The conduction band of CsSnBrCl2 lies around 2.42 eV above its valence band. Cs3Bi0.8Sb1.2Br9 (E_g = 2.45 eV) is a semiconductor. ScBr3 possesses a bandgap of 3.5 eV. The conduction band of Cs4PbBr6 lies approximately 3.9 eV above its valence band.